Ru₂Si₃ (orthorhombic) and RuSb₂Te have forbidden gaps of 1.08 and 1.2 eV, respectively. For Ru, the forbidden gap is zero. RuSbTe (Eg = 0.5 eV) is a semiconductor. How wide is the forbidden gap in RuS1.90? It's around 1.25 eV. What is the forbidden gap of RuS₂? It is 1.3 eV. LaRu₂ is a metal (Eg = 0 eV). LaRu₂Si₂ is a metal, with no forbidden gap. Rh₂Ga₉ is a metal (Eg = 0 eV). For RhSe₂, Eg = 0.6 eV.